Eg(CuInS0.4Se1.6) = 0.99 eV. Cu3Au is metallic, so its bandgap is 0 eV. Cu2Lu is a metal (Eg = 0 eV). Copper(II) tetracyanonickelate is a semiconductor whose bandgap is 2.7 eV. Cu3LiSn2O6 is a semiconductor with a bandgap of 2.2 eV. The valence and conduction bands of Cu2CdSiS4 are separated by about 2.45 eV. With a bandgap of 1.88 eV, Cu2BaGeSe4 is a semiconductor. TaCuS3's bandgap is about 1.24 eV. CuZr2 is a metal (Eg = 0 eV). It takes 3.21 eV to lift an electron across the bandgap of BaSr2Sc2Cu2S2O5.